NaZrCuSe3
Band gap: 1.0 eV

ZrSSe
Band gap: 1.46 eV

Fe0.17ZrSe2
Band gap: 0.43 eV

Re2Zr
Band gap: 0 eV

zirconium disulfide (ZrS2)
Band gap: 1.68 eV

BaHf0.331Zr0.669S3
Band gap: 1.88 eV